La3NbO7 (E_g = 3.9 eV) is a wide-gap material.

The band gap in Sr2GaNbO6 amounts to about 3.8 eV.